calcium ruthenium trioxide (CaRuO₃)
Band gap: 0 eV

VRu
Band gap: 0 eV

Sr(RuO₃)₂
Band gap: 0.4 eV

ruthenium metal (Ru)
Band gap: 0 eV

ruthenium tetraphosphide (RuP₄)
Band gap: 0.38 eV

CeRu₃B₂
Band gap: 0 eV

CsGaS₃
Band gap: 2.78 eV

In8S2.82Te12.18
Band gap: 1.12 eV

Cu0.735Ga0.71Ge0.285S2
Band gap: 2.11 eV

Zr0.8Ti0.2S3
Band gap: 1.65 eV